Table 5. Gap of some solids
Material	$E_g$ (eV)
Li2BaGeS4	3.66
In2FeS4	1.38
GeS2	3.4
DyMo6S8	0
RuAsS	1.2
Na2Ga2SiS6	3.93